| Crystal | Band gap (eV) |
|---|---|
| Tl7Sb2 | 0 |
| Cs3(Sb0.43Bi0.57)2Br9 | 2.11 |
| Ba4SiSb2Se11 | 1.43 |
| SbF3 | 4.3 |